Band gap
- Cs2O: 2.0 eV
- Gd3WO6Cl3: 3.65 eV
- CaMnO3: 1.55 eV
- Li2Cd3(SeO3)4: 4.88 eV